Forbidden gap
- cobalt disulfide (CoS₂): 0 eV
- bismuth cobaltate: 1.7 eV
- copper cobalt sulfide (CuCo₂S₄): 0 eV
- lanthanum cobalt oxyphosphide: 0 eV